Hg3S2I2 is a semiconductor. Its bandgap is 2.25 eV. $E_g$(KCeSiS4) = 2.68 eV. Manganese phosphorus trisulfide (MnPS3) is known to have a bandgap of around 3.0 eV. Cu2CdSiS4 possesses a bandgap of 2.45 eV. ScMo6S8 is a metal, with no bandgap. How wide is the bandgap in KCu3S2? It's 1.46 eV.